The energy gap is 0.5 eV for K2V3O8, 3.3 eV for Ba2CdTeO6, 4.1 eV for RbPbCO3F, 2.95 eV for silver aluminum oxide, 3.82 eV for SrLa4Ti4O15, 3.9 eV for Pb2WO5 (C2/m), 4.6 eV for strontium pyrotantalate, 4.96 eV for Rb2HC3N3O3, 2.24 eV for Bi4Cl3IO4 and 4.9 eV for gadolinium stannate.